The gap in PrVO4 amounts to 3.06 eV. Pr3WO6Cl3 has a wider gap (3.34 eV) than PrLuSe3 (1.56 eV). PrMnO3 is characterized by a gap of about 1.0 eV. Pr is a metal (E_g = 0 eV). Pr2TeO6 is a wide-gap material with a gap of 3.7 eV.